What is the band gap of RbZn2BBr2O3? It is 5.79 eV.

The band gap in BaTiO3 amounts to around 3.22 eV.